Values from experiment

## Al2O3 (R-3c): Solubility limit of Ti2O3 (Ti3+ on Al sites) in corundum Al2O3 at 1600 °C and an oxygen pressure of 1e-16 atm, in equilibrium with the Ti2O3-rich solid solution
Experimental results
value: 4.57 mol% Ti2O3